C28H20F4N6 is known to have a band gap of 0.81 eV. H2 is known to have a band gap of 15.0 eV.